| Crystal | E_g (eV) |
|---|---|
| YbPdCu4 | 0 |
| Cu2S (chalcocite) | 1.2 |
| Ti0.995Cu0.005O2 | 3.17 |
| cuprous oxide | 2.1 |
| Cu2OSeO3 | 2.5 |
| Sr0.95Ti0.995Cu0.005O3 | 3.3 |
| Cu1.92Zn0.98Ge0.18Si0.85Se4 | 1.95 |
| Cs3Cu2I5 | 3.8 |
| Ba3Sc0.5In1.5O5Cu2S2 | 2.09 |
| Cu1.97Zn0.98Ge0.09Si0.93Se4 | 2.04 |